How wide is the band gap in In0.8Ga1.2HgSe4? It's approximately 1.89 eV. Cu1.10Ga1.09Ge0.91S4 possesses a band gap of around 2.49 eV. $E_g$(CuGaS1.5Se0.5) = 2.29 eV. In0.82Ga0.18As has a band gap of around 0.54 eV.